AgYSiS4 exhibits a band gap of approximately 3.18 eV. Y4Ti(SeO)4 is a narrow-gap material. Its band gap is 0.32 eV.